| Compound | Gap (eV) |
|---|---|
| Co₂Sc | 0 |
| PdCoO₂ | 0 |
| Co(IO₃)₂ | 3.7 |
| UCoGa₅ | 0 |
| EuCo₂P₂ | 0 |
| YCo₂ | 0 |
| CoGeTe | 0.6 |
| Li₂CoSn₃S₈ | 1.36 |
| CoCr₂O₄ | 2.5 |
| CoTe₂ | 0 |